Gap
- antimony(III) selenide (Sb₂Se₃): 1.2 eV
- BaHgSe₂: 1.56 eV
- Hg₄BiSe₂Cl₅: 2.53 eV
- Pd₂Se: 0 eV
- LaSbSe₂O: 1.0 eV
- tantalum(IV) selenide (TaSe₂): 0 eV
- K₄Hf₃Se₁₄: 2.02 eV
- HfS1.66Se0.34: 1.73 eV
- Ga0.4In1.6Se3: 2.04 eV
- Zn0.97Cd0.03Se: 2.66 eV